Cs2HgSe2 is a semiconductor with a forbidden gap of 2.9 eV. What is the forbidden gap of Nd4Se3O4? It is 1.87 eV. K2HgSnSe4 possesses a forbidden gap of around 2.01 eV. It takes 2.2 eV to lift an electron across the forbidden gap of RbSmGeSe4. For BaFe2Se3, the forbidden gap is around 0.25 eV. How wide is the forbidden gap in AgInSnSe4? It's around 0.94 eV.